AuZn has a band gap of 0 eV. It is a metal. What is the band gap of zinc iodate (Zn(IO₃)₂)? It is around 3.9 eV. CsZnAgS₂ is a semiconductor. Its band gap is around 2.12 eV. SrZnSiSe₄ is a semiconductor with a band gap of 1.93 eV.